cuprous nitride
Bandgap: 1.75 eV

Au3Cu
Bandgap: 0 eV

Ba(CuSe)2
Bandgap: 1.63 eV

Cu3Pt
Bandgap: 0 eV